SrMg3SiN4 possesses a gap of approximately 3.9 eV. The gap in SrBiClO2 amounts to 3.5 eV.